What is the band gap of BaTiS3? It is approximately 0.3 eV.

Ba2WO5 (E_g = 3.9 eV) is a wide-gap material.

Ba5In4Bi5 is metallic, so its band gap is 0 eV.

Ba2GdSbO6 is a wide-gap material with a band gap of around 4.46 eV.